{"formula": "Sb2Se3 (Pnma, powder, 300 K): Site-averaged Sb1-(Se/S)2 bond length in the SbX3 pyramid with one third of the Se replaced by S (Sb2Se2S), shortened from 2.697 Å in pure Sb2Se3", "source": "experimental", "value [A]": 2.617}